Reported measurements

TlSb3As2S8 (Pna21) by measurement -> unit cell a = 38.746 Å, b = 8.816 Å, c = 7.989 Å, 24.37 Å³ per atom
C40H42 (C2/c, 293 K) by measurement -> unit cell a = 67.66 Å, b = 7.23 Å, c = 5.848 Å